Another example is K3Sb (α), with a gap of about 1.1 eV. K3Ta2AsS11 is characterized by a gap of 2.21 eV. The gap in K2Ag2GeSe4 amounts to approximately 2.0 eV. How wide is the gap in K2PdCl4? It's 1.83 eV. Bi2K is a metallic conductor, and has no gap. It takes 1.65 eV to lift an electron across the gap of KTbSe4. The gap in K3Li2Nb5O15 amounts to 3.2 eV. What is the gap of KCaF3? It is about 10.86 eV. KNb3O8 exhibits a gap of 3.7 eV. How wide is the gap in KF? It's 10.8 eV.